Reported measurements

- Fe5Si3 (P63/mcm, polycrystal): Ferromagnetic Curie temperature of Fe5Si3 with 50% of its Fe replaced by Mn, a borderline alloy that also shows a Neel point at 30 K (Curie temperature 367 K without Mn): value (lab-measured) 78 K